V3Sn has a gap of 0 eV. It is a metal.

For PbTa2V2O11, the gap is around 2.24 eV.

TaV2 is metallic, so its gap is 0 eV.

U3Sb4Co3 is a metallic conductor, and has no gap.

The gap of UIr3 is 0 eV, as it is metallic.

URhSi is a metal, with no gap.